Table 9. Band gap of some solids
Material	Eg (eV)
AlH₃	3.72
Zn(OH)F	3.6
InOOH	3.7
C₄H₁₀N₂O₄	5.1